Values from experiment

- HgCSO3F3 (P-1): unit cell (measured) 15.53 Å³ per atom
- SrMn5S6O24 (P-3): unit cell (measured) a = 14.504 Å, c = 7.519 Å, 12.68 Å³ per atom
- PdPtF6 (R-3): unit cell (measured) a = 5.038 Å, c = 14.316 Å
- K3MoPO7 (C2/m, 293 K): unit cell (measured) 15.26 Å³ per atom
- HfB2O5 (P21/c): unit cell (measured) a = 4.384 Å, b = 6.905 Å, c = 8.973 Å
- C6H4O2NBr (P-1, 100 K): unit cell (measured) 11.70 Å³ per atom
- Na2Au (I4/mcm, tetragonal CuAl2-type): unit cell (measured) a = 7.415 Å, c = 5.522 Å
- CaCO3 (R-3c, calcite): unit cell (measured) a = 4.992 Å, c = 17.062 Å
- CrN (Fm-3m, film, 75 nm, 295 K): unit cell (measured) a = 4.145 Å
- LiBH8N2 (Cc, 298 K): unit cell (measured) 8.55 Å³ per atom
- NdMnO3 (Pnma): unit cell (measured) a = 5.854 Å, b = 7.557 Å, c = 5.38 Å, 11.90 Å³ per atom
- Pb1.6Bi0.4Pd (I4/mcm): unit cell (measured) a = 6.877 Å, c = 5.872 Å